The band gap of potassium iodate is 4.02 eV.

Eg(BTON) = 1.8 eV.

Ba2DySbO6's band gap is 4.52 eV.

The valence and conduction bands of silver(I) arsenate are separated by 1.55 eV.

BaNb2P2O11 (Eg = 3.55 eV) is a wide-gap material.

Another example is Bi2InTaO7, with a band gap of around 2.81 eV.